| Material | Bandgap (eV) |
|---|---|
| RbPbPSe₄ | 2.07 |
| RbPb₂Nb₃O₁₀ | 2.6 |
| RbPAuSe₃ | 1.95 |
| RbBr | 7.4 |